Zr2SeC has no band gap: it is a metal. Tl4SiSe4 is known to have a band gap of 1.7 eV. The band gap of BaFe2Se3 is approximately 0.25 eV. Ruthenium diselenide (RuSe2) has a band gap of 0.9 eV.